Measured properties

compound & method & value [J/(kg K)] \\
\hline
Mn3GaN (Pm-3m): Size of the total entropy change at the magnetic phase transition of Mn3GaN with 5% of the Ga replaced by Fe (it falls as more Fe is added) & experiment & 9.2 \\